Li5AlSe4 has a wider band gap (3.65 eV) than Sr2InO3CuSe (1.88 eV).

Zirconium(IV) selenide and lithium aluminum selenide (LiAlSe2) have band gaps of 1.2 and 3.6 eV, respectively.

Magnesium selenide has a 4.05 eV band gap.

How wide is the band gap in copper cadmium tin selenide (Cu2CdSnSe4)? It's approximately 0.94 eV.